In the laboratory, Na2HfH6O6 (R-3) shows a unit cell of a = 6 Å, c = 14.21 Å, 9.8 Å³ per atom.
In the laboratory, CsThCuS3 (Cmcm) shows a unit cell of a = 4.1 Å, b = 15.23 Å, c = 10.55 Å.
According to lab measurements, RbIO2F2 (Pca21) has a unit cell of b = 6.15 Å.
According to lab measurements, LaSb (Fm-3m) has a unit cell of a = 6.5 Å.